C₄H₁₉Cs₁₉Hg₇N₄Se₁₉
Gap: 2.1 eV

Cs₂Te
Gap: 3.3 eV